The band gap of UNi2 is 0 eV, as it is metallic. Another example is Ni(CN)2, with a band gap of 2.0 eV. CdCNi3 has a band gap of 0 eV. It is a metal. TmNiSb (Eg = 0.26 eV) is a narrow-gap material. Y3Ni has no band gap: it is a metal. LiNiO2 is known to have a band gap of about 0.4 eV. With a band gap of approximately 6.2 eV, KNiF3 is an insulator. The band gap of TlNi2S2 is 0 eV, as it is metallic. MgNi3C is a metal (Eg = 0 eV). UNiGa is metallic, so its band gap is 0 eV.